Task: give the experimental result for NaAlSi3O8 (P-1).
Answer: elastic constant C12 32.2 GPa

Q: What elastic constant C12 has been measured for TeO2 (P41212)?
A: 51.2 GPa.

Q: What elastic constant C12 has been measured for Ti3Al (P63/mmc)?
A: 87.8 GPa.

Task: give the experimental result for YVO4 (I41/amd).
Answer: elastic constant C12 48.9 GPa

Task: give the experimental result for MgF2 (P42/mnm, 300 K).
Answer: elastic constant C12 90.03 GPa

Q: What elastic constant C12 has been measured for KClO4 (Pnma)?
A: 17.9 GPa.

Q: What elastic constant C12 has been measured for Ir (Fm-3m, 0 K)?
A: 252 GPa.

Task: give the experimental result for BiB3O6 (C2, alpha, monoclinic, 300 K).
Answer: elastic constant C12 61 GPa

Q: What elastic constant C12 has been measured for Pd (Fm-3m, 0 K)?
A: 176.1 GPa.

Task: give the experimental result for MoSe2 (P63/mmc).
Answer: elastic constant C12 49 GPa

Q: What elastic constant C12 has been measured for Gd3Fe5O12 (Ia-3d)?
A: 125 GPa.

Task: give the experimental result for Co (Fm-3m, 298 K).
Answer: elastic constant C12 160 GPa

Task: give the experimental result for Fe0.95O (Fm-3m).
Answer: elastic constant C12 129 GPa

Task: give the experimental result for Gd2SiO5 (P21/c).
Answer: elastic constant C12 108 GPa

Q: What elastic constant C12 has been measured for Li (Im-3m)?
A: 11.3 GPa.

Q: What elastic constant C12 has been measured for Fe3Al (Fm-3m)?
A: 131 GPa.

Q: What elastic constant C12 has been measured for SiO2 (P42/mnm)?
A: 199 GPa.

Q: What elastic constant C12 has been measured for Si3N4 (P63)?
A: 195 GPa.

Q: What elastic constant C12 has been measured for Dy2Ti2O7 (Fd-3m)?
A: 122.1 GPa.

Q: What elastic constant C12 has been measured for Nb0.69Mo0.31 (Im-3m, 298 K)?
A: 143.9 GPa.

Task: give the experimental result for FeNi (Fm-3m).
Answer: elastic constant C12 145.9 GPa

Q: What elastic constant C12 has been measured for KRbCl2 (Fm-3m, 300 K)?
A: 8 GPa.

Q: What elastic constant C12 has been measured for TiO2 (P42/mnm, 300 K)?
A: 175 GPa.

Q: What elastic constant C12 has been measured for AuZn (Pm-3m)?
A: 133.9 GPa.